The gap is 1.19 eV for Zr0.2Ti0.8S3, 3.79 eV for CaLa4Ti4O15, 2.15 eV for Cu3TiO4, 0 eV for Ti0.25Zr0.75, 2.81 eV for Ti0.95Zr0.05O2, 2.7 eV for CeTi2O6, 1.81 eV for Cs2Sn0.25Ti0.75Br6, 0 eV for Ti3Bi, 1.5 eV for Ti(SnO2)2 and 0 eV for titanium diberyllide (TiBe2).